The forbidden gap is 0 eV for SrPd2Bi2, 0 eV for CaPd2P2, 0.4 eV for palladium diselenide, 1.83 eV for potassium palladium(II) chloride, 0 eV for V3Pd and 0 eV for BiPd2.